Reported measurements

In the laboratory, MoH6C2S2NO (P21/c, 293 K) shows a unit cell of 12.33 Å³ per atom. In the laboratory, NbAs (I41md) shows a unit cell of a = 3.449 Å, c = 11.665 Å. According to lab measurements, V4O7 (P-1) has a unit cell of a = 5.504 Å. According to lab measurements, CrVO4 (Cmcm) has a unit cell of a = 5.589 Å, b = 8.252 Å, c = 5.993 Å. In the laboratory, Ta0.975W0.025 (Im-3m) shows a unit cell of a = 3.302 Å. According to lab measurements, Mg0.541Fe0.496Al1.963O4 (Fd-3m, 296 K) has a unit cell of a = 8.122 Å. According to lab measurements, Fe2.56Al0.26O4 (Fd-3m) has a unit cell of a = 8.348 Å. According to lab measurements, LuAlSi (Cmcm, 295 K) has a unit cell of a = 3.96 Å, b = 10.049 Å, c = 5.607 Å. According to lab measurements, NaMoF6 (Fm-3m, powder) has a unit cell of a = 8.194 Å. According to lab measurements, Zn2MoSeO7 (P21, 293 K) has a unit cell of 13.87 Å³ per atom. According to lab measurements, MnH20C6S2N4O14 (P21/c, 100 K) has a unit cell of 9.14 Å³ per atom. According to lab measurements, EuHoCuTe3 (Cmcm, orthorhombic KZrCuS3 type, Cmcm setting, 293 K) has a unit cell of a = 4.313 Å, b = 14.315 Å, c = 11.231 Å. According to lab measurements, Cs2U2Mo3O16 (Pna21, 293 K) has a unit cell of a = 20.43 Å, b = 8.555 Å, c = 9.855 Å, 18.72 Å³ per atom. In the laboratory, P2H18C4N2O9 (P-1) shows a unit cell of 8.70 Å³ per atom. According to lab measurements, Cr3Co3Ni3V (Fm-3m) has a unit cell of a = 3.584 Å. According to lab measurements, Na3SrPCO7 (P21) has a unit cell of 12.51 Å³ per atom.